| Material | Eg (eV) |
|---|---|
| chromium monotelluride (CrTe) | 0 |
| Li2HfTeO6 | 3.98 |
| Bi2Te1.584S1.416 | 0.2 |
| gallium telluride | 1.66 |